Experimental results

When Dy3Ni7B2 (P63/mmc) is measured, the unit cell is a = 5.078 Å, c = 14.331 Å, 13.33 Å³ per atom.